Table 5. Gap of some solids
Material	E_g (eV)
CeGa2	0
CeV2BiO8	1.69